Thallium bismuth sulfide (TlBiS₂) is characterized by a bandgap of around 0.4 eV. With a bandgap of 1.35 eV, Li₂NiSn₃S₈ is a semiconductor. The bandgap of CsAgTeS₃ is approximately 2.4 eV. NaInSnS₄'s bandgap is 2.4 eV. The bandgap of Ba₃GeTeS₄ is about 2.5 eV. In₄S₅ has a 0.9 eV bandgap.